Measurements on V0.1Nb0.9 (Im-3m, McMillan) yield an electron–phonon coupling constant of 0.74.

Measurements on NbGe2 (P6222, by McMillan's formula from the critical temperature, from the heat capacity, on a single crystal) yield an electron–phonon coupling constant of 0.51.

By experiment, one obtains for Nb3Sn (Pm-3n, polycrystal, McMillan) an electron–phonon coupling constant of 1.2.

By experiment, one obtains for Nb0.7Ta0.3 (Im-3m, McMillan) an electron–phonon coupling constant of 0.74.

By experiment, one obtains for OsB2 (Pmmn, ceramic, orthorhombic, McMillan) an electron–phonon coupling constant of 0.41.

Measurements on ZrN (Fm-3m, by McMillan's formula from the critical temperature) yield an electron–phonon coupling constant of 0.63.

Measurements on YRu3Si2 (P63/m, ceramic, hexagonal, LaRu3Si2-type distorted kagome, McMillan) yield an electron–phonon coupling constant of 0.5.

Measurements on Re0.55Mo0.45 (P42/mnm, McMillan) yield an electron–phonon coupling constant of 0.64.